Band gap
- CuInS0.4Se1.6: 0.99 eV
- Sr2InO3CuS: 2.29 eV
- Cu2BaSnSeS3: 1.8 eV
- mercuric sulfide: 2.0 eV
- Cu2MgSn3S8: 1.65 eV
- SnTaS2: 0 eV
- Li2CdSiS4: 3.76 eV
- antimony(III) sulfide: 1.7 eV
- Sm2Ti2S2O5: 2.0 eV
- Sm2Mn3Sb4S12: 1.5 eV